Table 2. Gap of some solids
Material	$E_g$ (eV)
CaAlSiN3	4.91
PtSi	0
BaSi2	1.3
Ce4Si3S12	2.38
TaGe1.5Si0.5	0
Be2SiO4	8.5